LiGe₂N₃'s bandgap is around 4.16 eV.

Li₃N is characterized by a bandgap of around 2.2 eV.